The band gap is 1.89 eV for K2SnAs2S6, 1.81 eV for Cs2Sn0.25Ti0.75Br6, 0.5 eV for CuCrSnSe4, 0.14 eV for SnTe(PbSe)4, 2.71 eV for CsSnCl2.7Br0.3, 2.14 eV for TlSn2I5, 0 eV for CeIrSn, 3.26 eV for Li2CdSnS4, 3.5 eV for ZnSnO3 and 3.54 eV for Li4SnS4.